Another example is bismuth sulfide chloride, with a band gap of around 1.89 eV. The conduction band of BiMnVO5 lies 1.8 eV above its valence band. Bismuth monobromide ($E_g$ = 0.22 eV) is a narrow-gap material. Bi2CrO6 ($E_g$ = 2.05 eV) is a semiconductor. Mg3Sb1.5Bi0.5 has a 0.28 eV band gap. How wide is the band gap in GeSbBiTe4? It's approximately 0.2 eV. For uranium dibismuthide, the band gap is zero. TlBiP2S6 exhibits a band gap of 1.81 eV. For bismuth iridate (Bi2Ir2O7), the band gap is zero. Bi2Te1.584S1.416 is known to have a band gap of around 0.2 eV.